Some typical values of the gap are 1.72 eV for Cd0.9Be0.1Te and 4.2 eV for BeSe.